Table 8. Band gap of some solids
Material	Eg (eV)
Bi4Cl3IO4	2.24
Cd2P3I	1.74